Antimony arsenide has a band gap of 0 eV. It is a metal.

GaP0.5As0.5 is a semiconductor. Its band gap is 2.03 eV.

CeRu4As12 has a band gap of about 0.1 eV.

Hg3AsS4Cl is a semiconductor with a band gap of 2.41 eV.

For CeRh2As2, the band gap is zero.

What is the band gap of AsP? It is 0.23 eV.

Eu(ZnAs)2 exhibits a band gap of 1.12 eV.

The valence and conduction bands of La5As2S9Cl3 are separated by 2.87 eV.

Argon (Ar) is an insulator with a band gap of 14.2 eV.

The band gap of Ti4AlN3 is 0 eV, as it is metallic.